FeAs has a band gap of 0 eV. It is a metal.

K₂FeGe₃Se₈ is a semiconductor whose band gap is approximately 1.95 eV.

It takes about 0.1 eV to lift an electron across the band gap of FeS.

It takes 0.53 eV to lift an electron across the band gap of CuFeS₂.

The band gap of FeAgO₂ is 1.82 eV.

E_g(FeSe₂) = 0.9 eV.